## CuCr2O4 (Fddd, powder, for Cr, 2 K)
Lab-measured results
ordered moment: 2.61 μB

## Al3Np (Pm-3m, roughly, at a low temperature, by neutron diffraction and Mössbauer spectroscopy, on a polycrystal, for Np)
Lab-measured results
ordered moment: 1.3 μB

## CeRhIn5 (P4/mmm, for Ce)
Lab-measured results
ordered moment: 0.75 μB

## NdFeAsO (P4/nmm, at 0.3 K, by neutron diffraction, on a powder, for Nd)
Lab-measured results
ordered moment: 1.55 μB

## USb2 (P4/nmm, for U)
Lab-measured results
ordered moment: 1.88 μB

## Ba2MnWO6 (Fm-3m, give or take 0.1, at 2 K, by neutron diffraction, on a powder, for Mn)
Lab-measured results
ordered moment: 4.5 μB

## Ca2FeReO6 (P21/c, powder, monoclinic double perovskite, low-temperature phase 1, for Re, 2 K)
Lab-measured results
ordered moment: -0.81 μB

## FeAu (P4/mmm, film, for Fe)
Lab-measured results
ordered moment: 2.5 μB